E_g(Sn3PO4F3) = 4.31 eV. TlGaSn2Se6 is characterized by an energy gap of 1.86 eV. What is the energy gap of CsInSn2Se6? It is around 1.78 eV. What is the energy gap of Ag2MnSnS4? It is 2.0 eV. For Tl2SnS3, the energy gap is 1.44 eV. Ge0.825Sn0.175 (E_g = 0.38 eV) is a narrow-gap material.